{"formula": "LaRu4Sb12 (Im-3)", "source": "lab-measured", "unit cell": "a = 9.27 Å"}
{"formula": "Mg(AlC)2 (P-3m1)", "source": "lab-measured", "unit cell": "a = 3.377 Å, c = 5.807 Å"}
{"formula": "GaH8C5N2Cl3 (C2/c, 100 K)", "source": "lab-measured", "unit cell": "12.89 Å³ per atom"}
{"formula": "Ce2Si3Rh (P-62c)", "source": "lab-measured", "unit cell": "a = 8.262 Å, c = 8.439 Å, 20.79 Å³ per atom"}
{"formula": "GaP3H2O10 (P21/c)", "source": "lab-measured", "unit cell": "11.26 Å³ per atom"}
{"formula": "DyNi4Ga (P6/mmm, 295 K)", "source": "lab-measured", "unit cell": "a = 4.932 Å, c = 4.036 Å"}
{"formula": "BaSrZr2O6 (Imma)", "source": "lab-measured", "unit cell": "a = 5.869 Å, b = 8.306 Å, c = 5.901 Å"}
{"formula": "Co1.6Al1.4O4 (Fd-3m)", "source": "lab-measured", "unit cell": "a = 8.098 Å"}